When CdIn2S4 (Fd-3m, powder) is measured, the unit cell is a = 10.85 Å.

When NaMgBi (P4/nmm, 298 K) is measured, the unit cell is c = 7.82 Å.

When SmCr0.906Ge3 (P63/mmc, 295 K) is measured, the unit cell is a = 6.09 Å, c = 5.67 Å.

When BN (P63/mmc) is measured, the unit cell is c = 6.67 Å.

Researchers measured Eu2Sn5Au2 (P21/m) and found that its unit cell is 25.0 Å³ per atom.

Researchers measured Sr2V2O7 (P41) and found that its unit cell is a = 7.05 Å, c = 25.64 Å, 14.5 Å³ per atom.

When Ge0.131Sn0.797Mn0.072Te (Fm-3m, cubic rock salt, 300 K) is measured, the unit cell is a = 6.25 Å.

When Zr0.5457Hf0.4543SiO4 (I41/amd) is measured, the unit cell is a = 6.58 Å, c = 5.97 Å.

Researchers measured Ti0.31Al0.60W0.09N (Fm-3m, NaCl structure (cubic)) and found that its unit cell is a = 4.19 Å.

Researchers measured Sb4Cl2O5 (P21/c, 293 K) and found that its unit cell is 19.4 Å³ per atom.

When AlN (Fm-3m, powder) is measured, the unit cell is a = 4.04 Å.

Researchers measured K2PrZrP3O12 (P213) and found that its unit cell is a = 10.35 Å, 14.6 Å³ per atom.

When LaCo2Ge2 (I4/mmm, powder) is measured, the unit cell is a = 4.11 Å, c = 10.26 Å.

Researchers measured C3H6As4O3 (P212121, 150 K) and found that its unit cell is a = 6.86 Å, b = 9.8 Å, c = 12.32 Å, 12.9 Å³ per atom.

Researchers measured C10H16O5 (P1, 200 K) and found that its unit cell is 8.6 Å³ per atom.

Researchers measured UB8O17 (Cc, 100 K) and found that its unit cell is 11.4 Å³ per atom.

Researchers measured NiS1.57Se0.43 (Pa-3, 298 K) and found that its unit cell is a = 5.75 Å.

When C6H6O5N2 (C2/c, 150 K) is measured, the unit cell is 10.0 Å³ per atom.

When YbEuSi4N7 (P63mc, 293 K) is measured, the unit cell is a = 5.98 Å, c = 9.75 Å, 11.6 Å³ per atom.

When SnAu5 (R32) is measured, the unit cell is a = 5.09 Å, c = 14.33 Å, 17.9 Å³ per atom.

When NaMgH3 (Pnma, powder, 293 K) is measured, the unit cell is a = 5.46 Å, b = 7.7 Å, c = 5.41 Å.

Researchers measured CaMgB6H12O17 (P2/c) and found that its unit cell is 8.5 Å³ per atom.

When TeOF2 (P21) is measured, the unit cell is 15.1 Å³ per atom.

When CdH14C4N2Cl4 (P21/c, 293 K) is measured, the unit cell is 10.9 Å³ per atom.

Researchers measured K2RbGdV2O8 (P-3m1) and found that its unit cell is a = 5.97 Å, c = 7.72 Å, 17.0 Å³ per atom.

Researchers measured Ni4B3 (Pnma) and found that its unit cell is a = 11.95 Å, b = 2.98 Å, c = 6.57 Å, 8.4 Å³ per atom.

When Mg0.9Ni0.1Fe2O4 (Fd-3m, 300 K) is measured, the unit cell is a = 8.35 Å.

Researchers measured C12H14MnN4O14 (P-1, 297 K) and found that its unit cell is 10.0 Å³ per atom.

When Sr2ZnTeO6 (C2/m, powder) is measured, the unit cell is c = 5.65 Å.

When NiH9C4NO6 (Pnma, 100 K) is measured, the unit cell is a = 8.18 Å, b = 11.52 Å, c = 8.08 Å, 9.1 Å³ per atom.

Researchers measured Zn2TiO4 (Fd-3m) and found that its unit cell is a = 8.47 Å.

When LaHTe (P-6m2) is measured, the unit cell is a = 4.22 Å.